Reported measurements

Researchers measured Sr4Al6WO16 (I-43m) and found that its unit cell is a = 9.42 Å, 15.5 Å³ per atom.
When Ba3Zr2S7 (P42/mnm, n=2 Ruddlesden-Popper, tetragonal, 100 K) is measured, the unit cell is a = 7.07 Å, c = 25.42 Å.
When Be2C (Fm-3m) is measured, the unit cell is a = 4.33 Å, 6.8 Å³ per atom.
Researchers measured FeCo2Si (Fm-3m) and found that its unit cell is a = 5.66 Å.
Researchers measured Co2.9Fe1.1N (Pm-3m, film, 25 nm, in the basal plane) and found that its unit cell is a = 3.74 Å.
Researchers measured ZnH6C5NO5 (P21/c, 293 K) and found that its unit cell is 10.2 Å³ per atom.
Researchers measured Sn0.96Mg0.04O2 (P42/mnm) and found that its unit cell is a = 4.73 Å, c = 3.18 Å.
Researchers measured NaCd4As3 (R-3m, 200 K) and found that its unit cell is a = 4.45 Å, c = 33.68 Å, 24.1 Å³ per atom.
Researchers measured Ba6Y2Ti4O17 (P63/mmc) and found that its unit cell is a = 5.93 Å, c = 29.52 Å, 15.5 Å³ per atom.
When HgB2(CN)8 (P-3m1) is measured, the unit cell is a = 7.82 Å, c = 6.02 Å.
When Ti0.951Ga0.049 (P63/mmc) is measured, the unit cell is a = 2.94 Å, c = 4.69 Å.
Researchers measured ZrSSe (P-3m1) and found that its unit cell is c = 6.01 Å.
Researchers measured MnGeCoNi (Fm-3m) and found that its unit cell is a = 5.78 Å.
Researchers measured HfCo2Sn (Fm-3m) and found that its unit cell is a = 6.22 Å, 15.0 Å³ per atom.
Researchers measured BaSrTi2O6 (Pm-3m) and found that its unit cell is a = 3.95 Å.
Researchers measured Ag2CoCrF7 (Imma, powder) and found that its unit cell is a = 7.35 Å, b = 10.38 Å, c = 7.68 Å.